BaScCuS3's band gap is 2.06 eV.

LaCu6 has a band gap of 0 eV. It is a metal.

The accepted value for the band gap of CuGa0.95In0.05S2 is approximately 2.41 eV.

Cu2EuGeSe4 has a wider band gap (1.74 eV) than Cu3YSe3 (0.88 eV).

The conduction band of CuInSnSe4 lies 0.71 eV above its valence band.

Take the band gap of Cu3GdS3 to be 1.62 eV.

How wide is the band gap in Cu2MgSnS4? It's approximately 1.6 eV.

CsCuZrS3 exhibits a band gap of approximately 1.42 eV.

Ba3In2O5Cu2S1.5Se0.5 is a semiconductor. Its band gap is 1.65 eV.